Lanthanum tungsten nitride (LaWN3) and LAO (LaAlO3) have band gaps of 1.2 and 5.6 eV, respectively. The band gap of LaRhSi is 0 eV, as it is metallic. LaFe4As12 is a metal, with no band gap. BaLa2Ti3O10 has a 3.33 eV band gap. La3Pd5Si is a metal (Eg = 0 eV). The accepted value for the band gap of La3LuSe6 is 1.26 eV. LaFe4Sb12 is a metallic conductor, and has no band gap. The valence and conduction bands of KLaTiO4 are separated by 4.09 eV. LiLaMgWO6 (Eg = 3.7 eV) is a wide-gap material.